The forbidden gap is 1.4 eV for Ag₅IO₆, 2.85 eV for Ag₂Mo₃Te₃O₁₆, 0.95 eV for AgBiSeO, 1.57 eV for Ag₂BaGeSe₄, 2.12 eV for CsZnAgS₂, 0 eV for Ag₅Pb₂O₆, 3.4 eV for Li0.6Ag0.4GaS2, 2.02 eV for AgAlGeSe₄, 2.89 eV for Na0.3K0.7Ag2PS4 and 1.0 eV for Ag₆HgSiSe₆.